Measured properties

By experiment, one obtains for Ni0.85Fe0.15O (Fm-3m, film) a unit cell of a = 4.172 Å.
By experiment, one obtains for C5H2BrN2S2 (P21/c, 296 K) a unit cell of 15.41 Å³ per atom.
Measurements on Ca2B4Rh5 (Fmmm) yield a unit cell of a = 5.46 Å, b = 9.727 Å, c = 11.22 Å, 13.54 Å³ per atom.
By experiment, one obtains for TiCoSi (Pnma, powder) a unit cell of b = 3.715 Å.
Measurements on C8H6O (P21/c, 100 K) yield a unit cell of 9.81 Å³ per atom.
By experiment, one obtains for Co2Fe0.9Cr0.1Si (Fm-3m, cubic L2_1 Heusler, 300 K) a unit cell of a = 5.65 Å.
Measurements on Co3C (Pnma) yield a unit cell of a = 4.993 Å, b = 6.707 Å, c = 4.444 Å.
Measurements on Ca11P7O28 (R3c, 300 K) yield a unit cell of a = 10.441 Å, c = 37.421 Å, 12.80 Å³ per atom.
By experiment, one obtains for KZnF3 (Pm-3m) a unit cell of a = 4.05 Å, 13.29 Å³ per atom.
By experiment, one obtains for AlHO2 (Pnma) a unit cell of a = 9.421 Å, b = 2.845 Å, c = 4.401 Å, 7.37 Å³ per atom.
By experiment, one obtains for Ce3Pd4Si4 (Immm) a unit cell of a = 4.162 Å, b = 4.264 Å, c = 24.574 Å.
By experiment, one obtains for Sr2Pr(FeO3)3 (C2/c, 295 K) a unit cell of b = 5.483 Å.
By experiment, one obtains for Cu2GeSe3Mn0.0024 (Imm2, 295 K) a unit cell of a = 11.864 Å, b = 3.951 Å, c = 5.489 Å.
Measurements on LiGa2Rh (Fm-3m, 295 K) yield a unit cell of a = 6 Å.
Measurements on Ba3ZnSb2O9 (P63/mmc, 6-layer polytype, powder, 295 K) yield a unit cell of a = 5.857 Å, c = 14.459 Å.
Measurements on Li3InP2 (I41/acd, tetragonal, supertetrahedral network, 150 K) yield a unit cell of a = 12.001 Å, c = 23.917 Å.
Measurements on W0.94Mo0.06B2 (P63/mmc) yield a unit cell of a = 2.987 Å, c = 13.892 Å.
Measurements on As2S3O12 (P21/c) yield a unit cell of 14.04 Å³ per atom.
Measurements on BaFe2Se3 (Pnma, powder, 300 K) yield a unit cell of a = 11.932 Å, b = 5.437 Å, c = 9.165 Å.
Measurements on TmZrSb (I4/mmm, powder) yield a unit cell of c = 15.997 Å.
Measurements on In2Te5 (C2/c) yield a unit cell of a = 16.66 Å, b = 4.36 Å, c = 41.34 Å.
By experiment, one obtains for Ce3Ni2B2N3 (I4/mmm) a unit cell of a = 3.582 Å, c = 20.283 Å, 13.01 Å³ per atom.
Measurements on Mg0.975Al0.016Si1.001O3 (R-3) yield a unit cell of a = 4.729 Å, c = 13.55 Å.
Measurements on Tb10Co3In10 (Pbam, powder) yield a unit cell of a = 25.536 Å, b = 24.048 Å, c = 3.61 Å.
By experiment, one obtains for Cu3.01Sb0.89As0.12Se3.98 (I-42m) a unit cell of a = 5.631 Å.
Measurements on LaMnO3 (Pnma, powder, 295 K) yield a unit cell of b = 7.693 Å.
By experiment, one obtains for NaH3SO5 (Cc) a unit cell of 10.83 Å³ per atom.
By experiment, one obtains for YbPtSn (P-62m) a unit cell of a = 7.378 Å, c = 3.931 Å.
By experiment, one obtains for C2H6Cl2SSe (P21, 100 K) a unit cell of a = 6.338 Å, b = 6.697 Å, c = 7.977 Å.
Measurements on Pd0.476Cu0.524 (Fm-3m, film) yield a unit cell of a = 3.77 Å.
Measurements on Ti2In5 (P4/mbm) yield a unit cell of a = 10.004 Å, c = 2.998 Å.
By experiment, one obtains for H12PdC3N2Cl4 (P21/c, 297 K) a unit cell of 11.10 Å³ per atom.